- SmGdO3 (C2/m, powder, monoclinic B-type to hexagonal A-type, 300 K): B to A transition on compression: value (experimental) 8.9 GPa
- PbSe (Fm-3m, powder, 298 K): Compression of rock-salt PbSe under hydrostatic pressure: zero-pressure bulk modulus K0 = -V dP/dV from a third-order Birch-Murnaghan fit of cell volume over 0-5.2 GPa at 298 K (V0 = 230.14 A^3 per cell, K' fitted): value (experimental) 47.9 GPa